Hg0.316Cd0.684Se's energy gap is approximately 1.03 eV. What is the energy gap of thallium monoselenide (TlSe)? It is 0.74 eV. ZnSc2S2.8Se1.2 is characterized by an energy gap of approximately 1.83 eV. What is the energy gap of Zn0.11Cd0.89Se? It is 1.82 eV. Hg4BiSe2Cl5 is characterized by an energy gap of 2.53 eV. RbAgSe4 has an energy gap of 1.58 eV. How wide is the energy gap in bismuth(III) selenide? It's about 0.27 eV. Another example is Mg(ScSe2)2, with an energy gap of 2.3 eV. The energy gap in lead selenide (PbSe) amounts to approximately 0.27 eV. Sr2GaO3CuSe is a semiconductor. Its energy gap is around 1.86 eV.